The conduction band of Na₂Ti₆O₁₃ lies about 3.5 eV above its valence band. Ti₃Ir has no band gap: it is a metal. The accepted value for the band gap of Zr0.8Ti0.2S3 is around 1.65 eV. Ti₃Sb has no band gap: it is a metal.